Ytterbium orthoaluminate has a 5.0 eV gap.

Tin(II) oxide (SnO) is characterized by a gap of 0.7 eV.

Bi2MoO6's gap is 2.7 eV.

With a gap of about 2.2 eV, ferric titanate is a semiconductor.

With a gap of 2.2 eV, LuRhO3 is a semiconductor.

The gap of magnesium orthosilicate is 8.7 eV.